Nb6Sn5 is a metal, with no band gap. LiNb0.25Ta0.75O3 possesses a band gap of 4.18 eV. With a band gap of around 3.41 eV, lead magnoniobate is a wide-gap material. Nb3Se5Cl7 is a semiconductor. Its band gap is approximately 1.49 eV. What is the band gap of Nb8Cu2O21? It is 1.65 eV. The band gap of tetrapotassium hexaniobate (3.3 eV) is narrower than that of Nb3O7F (3.39 eV). Nb3Sn2 has no band gap: it is a metal. The band gap of Nb5Sb4 is 0 eV, as it is metallic. The band gap of Na2Nb4O11 is around 3.6 eV.